For CsAgPSe3, $E_g$ = 2.55 eV. CsAgCdS2 possesses a gap of about 2.42 eV. The gap of Cs2NaBiCl6 (3.42 eV) is narrower than that of Cs2NaLa0.995Ce0.005Br6 (5.95 eV). Cs2AgF4 is known to have a gap of about 2.2 eV. $E_g$(CsI) = 6.2 eV. With a gap of approximately 3.5 eV, CsHf0.5W1.5O6 is a wide-gap material. The gap in Cs5Cu3Cl6I2 amounts to 3.74 eV. CrSiTe3 is a narrow-gap material whose gap is 0.4 eV. Ba2Cr4GeSe10 is a semiconductor. Its gap is around 0.64 eV.